The energy gap in Cd(InTe₂)₂ amounts to around 1.15 eV. What is the energy gap of Pd1.25Te2? It has none, as it is a metal. In8S2.82Te12.18 is known to have an energy gap of 1.12 eV. The conduction band of HfS1.81Te0.19 lies about 0.88 eV above its valence band.